Band-gap energy
- CePt3B: 0 eV
- CeCuAl3: 0 eV
- CePdAl3: 0 eV
- Ce4Si3S12: 2.38 eV